Some typical values of the band gap are 7.3 eV for CsBr and 2.36 eV for Cs2InAgBr6.